Consider Zn₃Ta₂O₈, which has an energy gap of around 4.5 eV.

What is the energy gap of IrZn₂? It has none, as it is a metal.